Energy gap
- URhIn₅: 0 eV
- UIr₂Si₂: 0 eV